Table 5. Energy gap of some solids
Material	E_g (eV)
Nb3Sn	0
Pb2.2Sn0.8O4	2.5
SnO2	3.6
BaHgSnSe4	1.98
MgSnN2	2.3
ZrNiSn	0.46